Table 8. Band gap of some solids
Material	E_g (eV)
Lu3Al5O12	7.0
Cu2OSeO3	2.5
Fe2TiO4	2.12
Sr2FeMoO6	0
Ca2Sb2O7	4.02
BaNbO(IO3)5	3.64
Sr2Sb2O7	4.0
BiSnSbO6	2.83
BiCoO3	1.7
CsLi0.2W1.8O6	3.5